Measured properties

| composition | saturation moment per atom [μB], experimental |
|---|---|
| EuPd2Sn4 (Pnma, ceramic, orthorhombic NdRh2Sn4-type (oP28), 2 K) | 0.9929 |
| EuS (Fm-3m, powder) | 3.5 |
| CaFeNiAs2 (I4/mmm, 1.8 K) | 0.04 |
| LaCrSb3 (Pbcm, along b, 2 K) | 0.322 |
| EuSe2 (I4/mcm, tetragonal, 2 K) | 2.333 |
| CoV2O6 (C2/m, powder, 2 K) | 0.5 |
| Nd3Co13B2 (P6/mmm, 1.5 K) | 1.156 |
| GdMn6Sn6 (P6/mmm, 2 K) | 0.4385 |
| ErCo3B2 (P6/mmm) | 1.483 |
| Co3B (Pnma, nanostructure, 5 K) | 0.7642 |
| SrFe0.5Co0.5O3 (Pm-3m) | 0.6 |
| EuGa4 (I4/mmm, BaAl4-type tetragonal, 2 K) | 1.4 |